Bandgap
- Gd2InSbO7: 2.9 eV
- InSbMoO6: 2.9 eV
- Ce2PdIn8: 0 eV
- Cs2InP2S7: 3.24 eV
- indium monobromide (InBr): 2.13 eV
- silver indium telluride: 0.96 eV
- Ti2In5: 0 eV
- InPS4: 3.44 eV
- CuGa0.95In0.05S2: 2.41 eV
- AgIn5Se8: 1.1 eV